ZnIn2S4 (hexagonal)
Energy gap: 2.29 eV

SrScCuS3
Energy gap: 2.24 eV

KCu4S3
Energy gap: 0 eV

sodium tetrathiophosphate (Na3PS4)
Energy gap: 4.05 eV

Li2CoSnS4
Energy gap: 2.42 eV

Ba2Sb2O2S3
Energy gap: 2.78 eV